Experimental results

Rb2WBr6 (Fm-3m) by measurement -> unit cell a = 10.489 Å, 32.06 Å³ per atom
Yb4Hf3O12 (R-3, polycrystal) by measurement -> unit cell a = 9.632 Å, c = 9.006 Å
C8H6ClN3O (P-1, 296 K) by measurement -> unit cell 10.88 Å³ per atom
AgGaTe2 (I-42d) by measurement -> unit cell a = 6.288 Å, c = 11.94 Å
LiCoPO4 (Pnma, olivine, orthorhombic, Pnma setting) by measurement -> unit cell a = 10.2 Å
Ca3Sc2Si3O12 (Ia-3d) by measurement -> unit cell a = 12.25 Å, 11.49 Å³ per atom
Sn0.856Mg0.144O2 (P42/mnm, film) by measurement -> unit cell a = 4.74 Å
Nd3TaO7 (C2221, 298 K) by measurement -> unit cell a = 7.61 Å, b = 10.825 Å, c = 7.681 Å, 14.38 Å³ per atom
Sr0.885Yb0.1Er0.015F2.115 (Fm-3m, doped, fluorite) by measurement -> unit cell a = 5.709 Å
Zn2VO(PO4)2 (I4cm, powder, tetragonal) by measurement -> unit cell a = 8.922 Å, c = 9.038 Å
NaBiO3 (R-3, powder) by measurement -> unit cell a = 5.567 Å, c = 15.989 Å
ScAgGe (P-62m, powder) by measurement -> unit cell c = 4.029 Å